Experimental results

[measured] Ba2La2Ni(WO6)2 (R-3, powder, for Ni, 1.7 K): ordered moment = 1.94 μB
[measured] LaTiO3 (Pnma, at a low temperature, by neutron diffraction, on a powder, for Ti): ordered moment = 0.57 μB
[measured] YCo5 (P6/mmm, powder, for Co, 290 K): ordered moment = 1.48 μB
[measured] PrFeAsO (Cmme, powder, orthorhombic low-temperature phase, for Fe, 5 K): ordered moment = 0.48 μB
[measured] LaCo5 (P6/mmm, powder, for Co, 293 K): ordered moment = 1.6 μB
[measured] CeCuSi (P63/mmc, polycrystal, for Ce, 2.5 K): ordered moment = 1.25 μB
[measured] V1.8Ti0.2O3 (R-3c, for V): ordered moment = 0.3 μB
[measured] FePt (P4/mmm, film, 5 nm, L1_0 ordered, for Fe, 300 K): ordered moment = 2.49 μB
[measured] LaCrGe3 (P63/mmc, powder, hexagonal perovskite, for Cr, 5 K): ordered moment = 1.4 μB
[measured] Fe3Sn2 (R-3m, for Fe, 5 K): ordered moment = 2.1 μB
[measured] MnCoGe (Pnma, powder, for Mn, 1.2 K): ordered moment = 3.54 μB
[measured] CuSe2O5 (C2/c, monoclinic, for Cu, 6 K): ordered moment = 0.52 μB
[measured] Nb0.997Fe2.003 (P63/mmc, for Fe, 4 K): ordered moment = 0.0849 μB